In the laboratory, Sn0.836Pd2.912Ag0.252 (Pm-3m) shows a unit cell of a = 3.982 Å.

In the laboratory, YFe0.5Cr0.5O3 (Pnma, 300 K) shows a unit cell of a = 5.556 Å, b = 7.573 Å, c = 5.267 Å.

In the laboratory, C2H3 (P-1, 110 K) shows a unit cell of 7.99 Å³ per atom.

According to lab measurements, NH8ZnC3PO6 (P21/c, 297 K) has a unit cell of 9.24 Å³ per atom.

In the laboratory, Cs10Pd(PSe4)4 (P-42c) shows a unit cell of a = 13.949 Å, c = 11.527 Å.

In the laboratory, TiTe (P63/mmc) shows a unit cell of a = 3.834 Å, c = 6.39 Å, 20.34 Å³ per atom.

In the laboratory, CAsON2S2F5 (P21/c) shows a unit cell of 14.87 Å³ per atom.

According to lab measurements, Ti2Cu2.93Ag0.07 (I4/mmm) has a unit cell of a = 3.138 Å, c = 14.064 Å.